Germanium arsenide has a 0.8 eV band gap.

The accepted value for the band gap of indium germanate is 4.43 eV.

The band gap in Ge0.969Ga0.026Mo0.005O2 amounts to 4.6 eV.

The accepted value for the band gap of GeV4S8 (F-43m) is approximately 0.3 eV.

Consider cadmium thiogermanate (Cd4GeS6), which has a band gap of around 2.52 eV.

The band gap in Li2In2GeSe6 amounts to approximately 2.3 eV.

For Cu2MnGeS4, Eg = 2.21 eV.

GePtYb is a metal, with no band gap.

CuSm3GeS7 possesses a band gap of around 2.29 eV.

UGe3 is a metal (Eg = 0 eV).